How wide is the band gap in Eu2CuO4? It's 1.7 eV.

The band gap of EuCu3Fe4O12 (0.12 eV) is narrower than that of Li2EuGeS4 (2.54 eV).

The band gap of EuV2BiO8 is 2.64 eV.